Gd4GaSbS9 is a semiconductor with a band gap of about 2.41 eV. Rb6(PS5)(P2S10)'s band gap is around 2.3 eV. BaGa2SiS6 possesses a band gap of approximately 3.75 eV. For K2Sn2S5, the band gap is approximately 2.36 eV. Ta3PbS6 is a metal, with no band gap. With a band gap of about 3.27 eV, Na2In2SiS6 is a wide-gap material.